As0.41P0.59 is a narrow-gap material whose band gap is about 0.19 eV. For KHgAs, the band gap is 0.14 eV.